Band gap
- CoC₂(SN)₂: 3.2 eV
- Sr₂ZnGe₂OS₆: 3.3 eV
- CsBa₂SnS₄Cl: 2.6 eV
- LiBa₂InS₄: 3.05 eV
- CuSSe: 0 eV
- CaFeOS: 1.43 eV